Measured properties

As measured, Fe1.5Mg0.5AlO4 (Fd-3m, cubic spinel, 4.4 K) is found to have a saturation moment per atom of 0.1257 μB.

GdNi2 (Fd-3m) was studied experimentally, and its saturation moment per atom equals 2.307 μB.

As measured, Fe3Co3Ni4 (Fm-3m) is found to have a saturation moment per atom of 1.459 μB.

Pr3Co13B2 (P6/mmm, 5 K) was studied experimentally, and its saturation moment per atom equals 1.111 μB.

As measured, Co1.95MnSi1.05 (Fm-3m, 4.2 K) is found to have a saturation moment per atom of 1.235 μB.

As measured, EuAuAs (P63/mmc, in the basal plane, 2 K) is found to have a saturation moment per atom of 2.273 μB.

As measured, Ni0.5Mn0.5Al (Pm-3m, 4 K) is found to have a saturation moment per atom of 0.385 μB.

As measured, Zn0.06Fe2.94O4 (Fd-3m, nanostructure, 5 K) is found to have a saturation moment per atom of 0.6234 μB.

As measured, HoCo10Mo2 (I4/mmm, 4.2 K) is found to have a saturation moment per atom of 0.02308 μB.

As measured, CeAgSb2 (P4/nmm, along c, 2 K) is found to have a saturation moment per atom of 0.0925 μB.

YCo3CuB (P6/mmm, 4.2 K) was studied experimentally, and its saturation moment per atom equals 0.1583 μB.

MnCo0.8Fe1.2Ge (Fm-3m, 5 K) was studied experimentally, and its saturation moment per atom equals 1.002 μB.

Zn0.2Fe2.8O4 (Fd-3m, nanostructure, 5 K) was studied experimentally, and its saturation moment per atom equals 0.7285 μB.

NiMnSb (F-43m, half-Heusler, MgAgAs-type C1b, 2 K) was studied experimentally, and its saturation moment per atom equals 1.317 μB.

MnCo1.95Ir0.05Si (Fm-3m, 1.8 K) was studied experimentally, and its saturation moment per atom equals 1.225 μB.

Co2MnSn (Fm-3m, polycrystal, 4.2 K) was studied experimentally, and its saturation moment per atom equals 1.225 μB.

As measured, GdZn (Pm-3m, CsCl-type cubic, 5 K) is found to have a saturation moment per atom of 3.68 μB.

CoRhMnSn (F-43m, 5 K) was studied experimentally, and its saturation moment per atom equals 1.208 μB.

MnRuAs (P-62m, powder) was studied experimentally, and its saturation moment per atom equals 1.32 μB.

Tm2Co12As7 (P63/m, powder, 1.8 K) was studied experimentally, and its saturation moment per atom equals 0.6952 μB.

As measured, Co2FeSi (Fm-3m, film, 20 nm, L2_1 full Heusler) is found to have a saturation moment per atom of 1.525 μB.

YNi0.25Co3.75Si (P6/mmm, 5 K) was studied experimentally, and its saturation moment per atom equals 0.3876 μB.

Co2MnSi (Fm-3m) was studied experimentally, and its saturation moment per atom equals 1.225 μB.

EuFe2As2 (Fmmm, along c, 2 K) was studied experimentally, and its saturation moment per atom equals 1.4 μB.